## LaB6 (Pm-3m, 300 K): Pressure derivative of the bulk modulus, B0' = dB/dP (positive: stiffens on compression), from a third-order Birch-Murnaghan fit to the cell volume up to 39.1 GPa (B0 = 179 GPa)
Experimental results
value: 3.6 1

## As (R-3m, powder): Pressure derivative dB/dP of the bulk modulus of grey (A7) arsenic at zero pressure (positive: stiffens under compression), from a third-order Birch-Murnaghan fit to powder volumes from 0 to 25 GPa (B0 = 58 GPa)
Experimental results
value: 3.3 1